rubidium iodate
Forbidden gap: 4.0 eV

TiSnO₃
Forbidden gap: 1.82 eV